CuBiS2 exhibits a bandgap of 1.65 eV. Cu3NbS3.2Se0.8 exhibits a bandgap of 2.43 eV. Cu2Se's bandgap is 1.2 eV. What is the bandgap of Cu3BiS3? It is 1.2 eV.